Bi2GaNbO7 (Eg = 2.75 eV) is a semiconductor. GdV2BiO8 has a wider band gap (2.6 eV) than Cs3Bi0.8Sb1.2Br9 (2.45 eV). PtBiSe is metallic, so its band gap is 0 eV.